Laboratory data

formula & method & effective paramagnetic moment [μB] \\
\hline
NaYbSe2 (R-3m, in the basal plane, fitted above 100 K, from a Curie–Weiss fit, on a single crystal) & experiment & 4.5 \\
Ni3Sb4U3 (I-43d) & experiment & 3.6 \\
Co2Si2Yb (I4/mmm, in the basal plane, fitted from 200 to 300 K, from a Curie–Weiss fit, on a single crystal) & experiment & 4.6 \\
Ba2GdSbO6 (Fm-3m) & experiment & 7.7 \\
CePd2Ge2 (I4/mmm, along a, up to 300 K, from a Curie–Weiss fit, on a single crystal) & experiment & 2.6 \\
YbTaO4 (C2/c, fitted from 150 to 300 K, from a Curie–Weiss fit, on a powder) & experiment & 4.8 \\
InPtTm (P-62m, from the magnetic susceptibility, on a polycrystal) & experiment & 7.7 \\
CeMg2Cu9 (P63/mmc, a mean over directions, from the magnetic susceptibility, on a single crystal) & experiment & 2.3 \\
EuSnP (P4/nmm, in a field perpendicular to c, fitted above 40 K, by magnetic susceptibility, on a single crystal) & experiment & 7.8 \\
TbGeRh (Pnma, from a Curie–Weiss fit, on a polycrystal) & experiment & 10 \\
PrB6 (Pm-3m, from the high-temperature magnetic susceptibility) & experiment & 3.7 \\
PrRh3C (Pm-3m, from a Curie–Weiss fit, on a polycrystal) & experiment & 3.6 \\